Consider TaIrGe, which has an energy gap of 1.64 eV.

GeS0.46Se0.54 exhibits an energy gap of 1.36 eV.

How wide is the energy gap in Cu2PbGeS4? It's 1.55 eV.

Cu0.68Ga0.64Ge0.35S2 has a wider energy gap (2.3 eV) than Cs2MgGe3Se8 (2.04 eV).

Ge(SeO3)2 is an insulator whose energy gap is 5.27 eV.